CsPbBr0.9Cl2.1 exhibits a band gap of approximately 2.72 eV.

With a band gap of approximately 3.67 eV, Pb₂NbO₂(SeO₃)₂Cl is a wide-gap material.

PbBiO₂Cl is a semiconductor with a band gap of 2.55 eV.

Hg₃Te₂Cl₂ is characterized by a band gap of 2.63 eV.

C₈H₆Cl₂N₂ is characterized by a band gap of about 3.8 eV.

The valence and conduction bands of CsPbBr2.7Cl0.3 are separated by approximately 2.36 eV.